Laboratory data

- Ge(BiTe2)2 (R-3m): Approximate share of the central Ge sublayer's sites occupied by Bi (Bi-on-Ge antisites) in melt-grown GeBi2Te4, accompanied by Ge on the Bi sites; 0 would be the ordered crystal: value (experimental) 54 % of Ge sites